Laboratory data

[lab-measured] CeFeAsO (P4/nmm, powder): unit cell = c = 8.641 Å
[lab-measured] TiTaO4 (P42/mnm): unit cell = c = 3.067 Å
[lab-measured] (NH4)2TiOF4 (P21/m, monoclinic chain structure): unit cell = a = 6.324 Å, b = 7.542 Å, c = 11.009 Å
[lab-measured] CoFe2Se4 (C2/m): unit cell = b = 3.53 Å
[lab-measured] C7H3BrFNO3 (P21, 173 K): unit cell = 12.48 Å³ per atom
[lab-measured] ErRhPb (P-62m): unit cell = a = 7.679 Å
[lab-measured] Mg1.68Fe0.32SiO4 (Imma): unit cell = a = 5.712 Å, b = 11.468 Å, c = 8.28 Å
[lab-measured] C10H7F2N3O (P-1, 294 K): unit cell = a = 4.7 Å, b = 9.853 Å, c = 10.898 Å
[lab-measured] LaB3O6 (C2/c): unit cell = 10.53 Å³ per atom
[lab-measured] SnPH15C6Cl2 (P21/c, 100 K): unit cell = 11.57 Å³ per atom
[lab-measured] C8H13NS (P-1, 293 K): unit cell = 9.67 Å³ per atom
[lab-measured] ZnO (P63mc, 293 K): unit cell = a = 3.249 Å, c = 5.204 Å, 11.90 Å³ per atom
[lab-measured] CaV3O7 (Pnma): unit cell = a = 10.459 Å, b = 10.382 Å, c = 5.295 Å, 13.07 Å³ per atom
[lab-measured] Co2P2O7 (P21/c): unit cell = a = 4.488 Å, b = 9.923 Å, c = 5.339 Å
[lab-measured] C5H6ON2S (P21/c, 295 K): unit cell = 10.56 Å³ per atom
[lab-measured] Al0.85Zn0.15 (Fm-3m, 295 K): unit cell = a = 4.035 Å
[lab-measured] C6H5ON2Br (P21/c, 293 K): unit cell = 11.86 Å³ per atom
[lab-measured] Mn3GeC (I4/mcm): unit cell = a = 5.38 Å, c = 8.068 Å, 11.68 Å³ per atom
[lab-measured] NdAu4Cd2 (I4/mmm, powder): unit cell = c = 5.489 Å
[lab-measured] Tm2Si2O7 (P-1): unit cell = 11.70 Å³ per atom
[lab-measured] C20H16CdN6O4 (P21/c, 293 K): unit cell = 9.92 Å³ per atom
[lab-measured] In4Au9 (P-43m): unit cell = a = 9.843 Å, 18.34 Å³ per atom
[lab-measured] PuP2H2CO6 (C2/m, 100 K): unit cell = 12.05 Å³ per atom
[lab-measured] C20H14N2O8 (P-1, 296 K): unit cell = a = 10.261 Å, b = 12.294 Å, c = 3.775 Å